AlSnBO4 is characterized by a band gap of 3.73 eV.

The accepted value for the band gap of calcium diphosphate (Ca2P2O7) is about 8.3 eV.

Silver aluminate ($E_g$ = 2.95 eV) is a semiconductor.

For KTaO3 (perovskite), $E_g$ = 3.57 eV.

Pb2.2Sn0.8O4 possesses a band gap of around 2.5 eV.

It takes around 2.97 eV to lift an electron across the band gap of distrontium divanadate (Sr2V2O7).

Going from bismuth zirconate (Bi2Zr2O7) to SmInO3, the band gap rises from 2.27 eV to 4.12 eV.

The conduction band of BiB2O4(OH) lies around 4.28 eV above its valence band.

Ca2Ge7O16 is an insulator. Its band gap is 5.5 eV.